Some typical values of the forbidden gap are 3.06 eV for Ti0.96Cu0.04O2, 2.59 eV for Ti0.875V0.125O2, 3.02 eV for Sr0.95La0.05TiO3, 3.27 eV for Sr0.95Ti0.95Cu0.05O3, 0 eV for Mo₂Ti₂AlC₃ and 0 eV for TiAl₃.